YNi4B is a metallic conductor, and has no band gap.

Y2Ni7 is metallic, so its band gap is 0 eV.

What is the band gap of Y2FeC4? It has none, as it is a metal.

Cu3YSe3 possesses a band gap of approximately 0.88 eV.

CsHgYSe3 exhibits a band gap of approximately 2.54 eV.

$E_g$(YCuTe2) = 0.6 eV.

YMo6Se8 is metallic, so its band gap is 0 eV.

For Y3Ni, the band gap is zero.

The accepted value for the band gap of yttrium nickel manganite (Y2NiMnO6) is around 1.68 eV.

Rh3Y is a metal ($E_g$ = 0 eV).